TeY is metallic, so its band gap is 0 eV.

The accepted value for the band gap of YP is 1.0 eV.

YPd₂Pb is metallic, so its band gap is 0 eV.

For Y₂SiO₅, $E_g$ = 6.69 eV.

SrY₂S₄ is a wide-gap material. Its band gap is 3.1 eV.

BiYWO₆ is a semiconductor with a band gap of 2.71 eV.

Xe possesses a band gap of 9.3 eV.

How wide is the band gap in Sr₂WO₅? It's about 4.0 eV.

Be₂₂W has a band gap of 0 eV. It is a metal.

It takes around 3.12 eV to lift an electron across the band gap of AgIn(WO₄)₂.